La₃Se₄
Forbidden gap: 0 eV

LaAg
Forbidden gap: 0 eV

LaSO
Forbidden gap: 2.56 eV

LaAlO₃
Forbidden gap: 5.6 eV

LaOMnAs
Forbidden gap: 1.07 eV

La₅Cu₆O₄S₇
Forbidden gap: 2.0 eV